The band gap of KP₁₅ is 1.8 eV.

Consider K₃Ta₃Si₂O₁₃, which has a band gap of 4.1 eV.

Take the band gap of K₇NbAs₄ to be around 1.8 eV.

Consider KTaN₂, which has a band gap of 2.5 eV.

K₂HC₃N₃O₃ (E_g = 4.94 eV) is a wide-gap material.

KBr is known to have a band gap of 7.4 eV.